What is the band gap of Cu2CdGeS0.8Se3.2? It is about 1.45 eV. Cu1.95Zn1.1Sn0.96Se4 is characterized by a band gap of approximately 1.01 eV.